{"formula": "NbAgO3 (Pbcm, 292 K)", "source": "experimental", "unit cell": "a = 5.546 Å, b = 5.603 Å, c = 15.636 Å, 12.15 Å³ per atom"}
{"formula": "Ba6B3SbS12 (P21/c, 293 K)", "source": "experimental", "unit cell": "25.59 Å³ per atom"}